Values from experiment

Measurements on V2O5 (Pmmn, powder, orthorhombic Pmmn, UV-vis diffuse reflectance, 300 K) yield an optical gap of 2.1 eV. Measurements on C10H8 (P21/c, lowest singlet exciton) yield an optical gap of 3.9 eV. Measurements on Sn0.756Mg0.244O2 (P42/mnm, film, optical absorption) yield an optical gap of 4.6 eV. Measurements on Sn0.856Mg0.144O2 (P42/mnm, film, optical absorption) yield an optical gap of 4.4 eV. By experiment, one obtains for Cd0.99In0.01O (Fm-3m, film, optical absorption) an optical gap of 2.5 eV. By experiment, one obtains for LiI (Fm-3m, lowest exciton peak) an optical gap of 5.9 eV. By experiment, one obtains for NaNO2 (Imm2, optical absorption edge (Verkhovskaya and Sonin 1967), 293.15 K) an optical gap of 3.1 eV. Measurements on Y2O3 (Ia-3, film, cubic bixbyite, optical transmission and reflection) yield an optical gap of 5.6 eV.